| Material | Band gap (eV) |
|---|---|
| GaS | 2.5 |
| ZnGa₂Te₄ | 1.35 |
| Ga0.6In1.4Se3 | 2.09 |
| LaGaO₃ | 4.4 |
| PuCoGa₅ | 0 |
| HgGa₂S₄ | 2.84 |